| Compound | Eg (eV) |
|---|---|
| LaNb3O9 | 3.22 |
| ZnSb2O6 | 3.38 |